The band gap of DyNiSb is 0.13 eV.

ScPdSb is characterized by a band gap of 0.23 eV.

Pb₇Sb₈S₁₉ has a 1.4 eV band gap.

The accepted value for the band gap of Cs3Bi1.2Sb0.8Br9 is 2.47 eV.

Sr₃SbN ($E_g$ = 1.15 eV) is a semiconductor.

How wide is the band gap in KSnSb? It's approximately 0.54 eV.